The band gap of La5Cu6.33O4S7 (2.0 eV) is narrower than that of lanthanum iodide (3.3 eV). Lanthanum molybdenum sulfide is metallic, so its band gap is 0 eV. CuLa3GeSe7 is known to have a band gap of approximately 2.0 eV. AgAs2La is a metal, with no band gap. What is the band gap of La3Se4Cl? It is 1.75 eV.